The bandgap is 1.56 eV for Cs₂Sn₂Br₃I₃, 3.2 eV for Cs₄Cd(BiCl₆)₂, 1.75 eV for Cs1.96K0.04AgBiBr6 and 2.47 eV for Cs3Bi1.2Sb0.8Br9.